Values from experiment

composition & method & magnetic order \\
\hline
AlFe2B2 (Cmmm, orthorhombic layered AlFe2B2 type) & experiment & ferromagnetic \\